The gap is 0 eV for dizirconium silicide (Zr2Si), 0 eV for ZrNi2Sn, 0 eV for GaZr2 and 1.07 eV for SnZrSe3.